Values from experiment

## Ti5Si3 (P63/mcm, hexagonal Ti5Si3, 298 K)
Lab-measured results
elastic constant C33: 268 GPa

## Ga2O3 (C2/m)
Lab-measured results
elastic constant C33: 347.4 GPa

## Mn0.98Mg0.01Ca0.01CO3 (R-3c)
Lab-measured results
elastic constant C33: 132.6 GPa

## Ca3TaGa3(SiO7)2 (P321, 4.2 K)
Lab-measured results
elastic constant C33: 218.3 GPa

## CeNiSn (Pnma, 100 K)
Lab-measured results
elastic constant C33: 82 GPa

## Bi2Te3 (R-3m)
Lab-measured results
elastic constant C33: 52 GPa

## Al0.7Sc0.3N (P63mc)
Lab-measured results
elastic constant C33: 247 GPa

## NaNO3 (R-3c)
Lab-measured results
elastic constant C33: 32.84 GPa

## Zr (P63/mmc)
Lab-measured results
elastic constant C33: 164.8 GPa

## Mg0.056Hf0.056Al0.888N (P63mc, wurtzite, 300 K)
Lab-measured results
elastic constant C33: 337.2 GPa

## Gd (P63/mmc)
Lab-measured results
elastic constant C33: 71.23 GPa

## Ca0.9988Sr0.0012CO3 (Pnma)
Lab-measured results
elastic constant C33: 110.1 GPa

## TeO2 (P41212, 303 K)
Lab-measured results
elastic constant C33: 106.6 GPa

## NaAlSi3O8 (P-1)
Lab-measured results
elastic constant C33: 180 GPa

## Hf (P63/mmc)
Lab-measured results
elastic constant C33: 197 GPa

## CrB2 (P6/mmm, 300 K)
Lab-measured results
elastic constant C33: 343.3 GPa